Band gap
- aluminum (Al): 0 eV
- Li5AlSe4: 3.65 eV